For K₆Sb₁₂O₁₈(SbS₃)₂, E_g = 2.25 eV.

Sr3.00N0.92O0.060Sb1.00 has a 1.15 eV band gap.